The band gap in Cs2MgSn3Se8 amounts to 1.92 eV.

CsIn0.33W1.67O6 is a wide-gap material whose band gap is 3.5 eV.